{"formula": "BaFeF5 (P21/c)", "source": "measured", "unit cell": "15.30 Å³ per atom"}